CsInSn2Se6
Band gap: 1.78 eV

Ba3In2Ag2Se2O5
Band gap: 1.44 eV